{"formula": "C6H4O (P21/c, 100 K)", "source": "experimental", "unit cell": "9.69 Å³ per atom"}
{"formula": "BaSr2In2O6 (I4/mmm)", "source": "experimental", "unit cell": "a = 4.124 Å, c = 20.823 Å"}
{"formula": "PrNiO2 (P4/mmm, powder, infinite-layer tetragonal, 300 K)", "source": "experimental", "unit cell": "a = 3.94 Å, c = 3.284 Å"}
{"formula": "KNO3 (R3m, 123 K)", "source": "experimental", "unit cell": "a = 5.433 Å, c = 8.825 Å"}
{"formula": "Mo (Im-3m, powder)", "source": "experimental", "unit cell": "a = 3.146 Å"}
{"formula": "Ca0.5Sr0.5MoO4 (I41/a, nanostructure)", "source": "experimental", "unit cell": "a = 5.329 Å"}
{"formula": "MnRh (Pm-3m)", "source": "experimental", "unit cell": "a = 3.044 Å, 14.10 Å³ per atom"}
{"formula": "H3C4NO3 (P21/c, 150 K)", "source": "experimental", "unit cell": "9.94 Å³ per atom"}